Values from experiment

formula & method & saturation moment per atom [μB] \\
\hline
FeCr2O4 (Fddd, powder) & experiment & 0.1143 \\